Li₂MnO₃ has a band gap of approximately 2.17 eV. LiAl has a band gap of 0 eV. It is a metal. SrLiAl₃N₄ is known to have a band gap of around 4.7 eV. LiPd₂Ge has a band gap of 0 eV. It is a metal. Li₂SrGeS₄ is a wide-gap material. Its band gap is approximately 3.75 eV. Li₂SrTa₂O₇ has a 3.9 eV band gap. Going from LiNiO₂ to Li₂BaSnS₄, the band gap rises from 0.4 eV to 3.07 eV. For Hg₃Li, the band gap is zero. For Li₃Bi, Eg = 0.7 eV.